CsNdNb₂O₇ is a wide-gap material with a band gap of about 3.64 eV. Consider CsAgCl₂, which has a band gap of about 4.17 eV. The accepted value for the band gap of CsB₃O₅ is 7.42 eV. CsMoO₃(IO₃) exhibits a band gap of approximately 3.1 eV.